Eg(Pb5(VO4)3Cl) = 2.99 eV. VRe3 is a metallic conductor, and has no energy gap. Scandium orthovanadate (ScVO4) has a 3.49 eV energy gap. Take the energy gap of vanadium tetrasulphide to be 1.0 eV. Lutetium orthovanadate (LuVO4) is a wide-gap material whose energy gap is approximately 3.8 eV. Another example is Bi0.5Y0.5VO4, with an energy gap of about 2.7 eV. GdV2BiO8 is characterized by an energy gap of 2.6 eV. The energy gap of Ti0.9688V0.0312O2 is approximately 3.22 eV. Consider calcium pyrovanadate (Ca2V2O7), which has an energy gap of about 2.67 eV. The energy gap of V3Au is 0 eV, as it is metallic.